Values from experiment

compound	value (experimental) [K]
NbSe2 (P63/mmc, film, 10 nm): Decrease of the superconducting ordering temperature (positive means lower; from 6.8 K to 5.3 K) of a 10 nm flake under biaxial compression in the (0001) plane, nominal strain about -1.2% from the substrate's thermal contraction, relative to an unstrained flake of the same thickness	1.5
Cr2CoO4 (Fd-3m, powder): Ferrimagnetic ordering (Curie) temperature of CoCr2O4 with 25% of the Co replaced by Mn, down from 97.9 K undoped	88.7
Cr (Im-3m, polycrystal): Néel temperature (commensurate antiferromagnetic order) of bcc Cr with 15.3 at.% Fe, down from 311 K in pure Cr	49
SrAl4 (I4/mmm): Charge-density-wave ordering temperature (incommensurate lattice modulation along c) with 45% of the Sr in SrAl4 replaced by Ba, lowered from 236 K in pure SrAl4	105
Fe (Fm-3m): Ferromagnetic Curie temperature of the fcc Fe-Cu solid solution with 50% of the Fe atoms replaced by Cu (uncertainty 5 K)	505
CoPdO2 (R-3m): Approximate temperature of the broad cusp (spin-glass-like freezing) in the low-field magnetization of PdCoO2 with 11% of the Co replaced by Mn	18
Sr2FeO3F (P4/nmm): Néel temperature of Sr2FeO3F with about 5% O/F site disorder: the Fe3+ (S = 5/2) spins order antiferromagnetically below about this temperature	340
LiTaO3 (R3c): Ferroelectric Curie temperature with all the Ta of LiTaO3 replaced by Nb (congruent LiNbO3), up from 873 K in congruent LiTaO3	1415